GeSnS3
Band gap: 2.23 eV

BaMnSnS4
Band gap: 1.9 eV

ZnSnP2 (chalcopyrite)
Band gap: 1.66 eV

CeRhSn2
Band gap: 0 eV